| Compound | Eg (eV) |
|---|---|
| BS | 3.1 |
| NiPS3 | 1.6 |
| CaAl2S4 | 4.63 |
| PdS | 1.6 |